The forbidden gap is 2.47 eV for Cs3Bi1.2Sb0.8Br9 and 3.6 eV for CsLaGeS4.